The band gap is 2.0 eV for Ga0.25Al0.75As, 7.08 eV for gadolinium aluminate, 6.3 eV for tristrontium aluminate (Sr₃Al₂O₆), 0 eV for Al₂Cu, 0 eV for VNi₂Al and 0 eV for CePd₂Al₃.